Table 4. Band gap of some solids
Material	$E_g$ (eV)
CeBRh3	0
CeRhGe3	0
HfRh3	0
RhBi2	0
Rh2Sr	0
PRhTa	0
Rh2O3 (I)	1.4
Rh5Y	0
ThRh3	0
RhSe3	0.7